Experimental results

[experimental] Te2Mo (P63/mmc): Pressure slope of the out-of-plane A1g Raman mode (about 174 cm-1 at ambient pressure) of bulk 2H-MoTe2, linear fit between about 16.5 and 29 GPa, not the initial slope; positive means the mode stiffens under compression: value = 1.7 cm-1/GPa
[experimental] LuCrO3 (Pnma, polycrystal): pressure coefficient of the Ag(4) octahedral rotation Raman mode: value = 2.21 cm-1/GPa
[experimental] AlN (P63mc, wurtzite): E2(low), hydrostatic pressure: value = 0.07 cm-1/GPa
[experimental] MgF2 (P42/mnm, 300 K): Pressure coefficient dν/dP of the Eg Raman mode (292.9 cm-1 at 1 bar) of rutile-type MgF2 at 300 K; positive means the frequency rises under hydrostatic pressure: value = 4.1 cm-1/GPa
[experimental] Sb2S3 (Pnma, powder, 300 K): Linear coefficient, at zero pressure, of the 190.8 cm-1 Ag Raman mode's frequency under hydrostatic pressure (not uniaxial stress); positive means stiffening on compression: value = 3.6 cm-1/GPa
[experimental] Cd(GaS2)2 (I-4): Zero-pressure slope dω/dP of the highest E(LO) Raman mode (388 cm-1) under hydrostatic pressure (positive: frequency rises on compression): value = 4.5 cm-1/GPa
[experimental] CdAl2S4 (I-4, 295 K): Linear pressure coefficient dω/dP at zero pressure (quadratic fit) of the B Raman mode at 201.6 cm-1 (TO and LO unresolved); positive means it stiffens under hydrostatic compression: value = 0.78 cm-1/GPa
[experimental] In2O3 (Ia-3, powder, cubic bixbyite, 300 K): Tg mode at 365 cm-1, linear term at zero pressure: value = 4.3 cm-1/GPa
[experimental] C2H6O6 (P21/c, powder): Pressure slope dν/dP of the infrared C=O stretching mode at 1680 cm-1 in α-oxalic acid dihydrate, from ambient pressure to 2 GPa (phase I); negative means softening under compression: value = -5.3 cm-1/GPa
[experimental] SmCrO3 (Pnma, powder, orthorhombic perovskite, 300 K): Ag(7) R-O vibration mode: value = 0.31 cm-1/GPa
[experimental] Cd(GaS2)2 (I-4): Zero-pressure slope dω/dP of the B(TO) Raman mode at 164 cm-1 under hydrostatic pressure (negative: the mode softens on compression): value = -0.3 cm-1/GPa
[experimental] Mn0.02MoSe2 (P63/mmc, doped, 2H): E1g of Mn0.02MoSe2: value = 1.67 cm-1/GPa